{"formula": "Ba(AsPd)2 (P4/mmm): Calorimetric Debye temperature of the I4/mmm (ThCr2Si2-type) polymorph of BaPd2As2, lower than the 259 K of the P4/mmm polymorph measured in the same work; the value itself, not a difference", "source": "measured", "value [K]": 144}